Consider lead selenite, which has a bandgap of about 3.17 eV. Y3GaO6 (Eg = 5.49 eV) is an insulator. Ti0.95Zr0.05O2 is characterized by a bandgap of 2.81 eV. With a bandgap of around 3.1 eV, barium stannate is a wide-gap material. Zr2.86N3.52O0.48 is known to have a bandgap of approximately 1.75 eV. Eg(ScCuCa0.05O2) = 3.93 eV.